TmSbPd is known to have a gap of 0.09 eV.

The gap of palladium silicide (Pd₂Si) is 0 eV, as it is metallic.

For BiPdSe, the gap is zero.

For SrPd₂Bi₂, the gap is zero.

EuPd₂Sb₂ has a gap of 0 eV. It is a metal.

Palladium monotelluride (PdTe) is a metallic conductor, and has no gap.